Ag₈SnSe₆
Band gap: 0.82 eV

Zn₄B₆O₁₂Se
Band gap: 4.42 eV

TlDyP₂Se₆
Band gap: 2.03 eV

SnS1.88Se0.12
Band gap: 2.01 eV

Gd₂SeO₂
Band gap: 3.6 eV

Na₂ZnSe₂
Band gap: 2.9 eV